K0.5Bi0.5TiO3 is a wide-gap material whose gap is 3.01 eV.

Ho₂O₃ possesses a gap of 5.3 eV.

The valence and conduction bands of CsZn0.25W1.75O6 are separated by 3.5 eV.

The accepted value for the gap of Ba₂CoO₂Ag₂Se₂ is around 1.49 eV.

The valence and conduction bands of MgWO₄ are separated by approximately 4.06 eV.

With a gap of approximately 2.78 eV, Zn0.24Ga0.76N0.76O0.24 is a semiconductor.